The band gap is 2.37 eV in Ag1.5Cu1.5PS4, against 2.34 eV in BaBiBS4. With a band gap of around 3.27 eV, Cs2HgGe3S8 is a wide-gap material. Cu2MgSiS4 is a wide-gap material with a band gap of approximately 3.2 eV.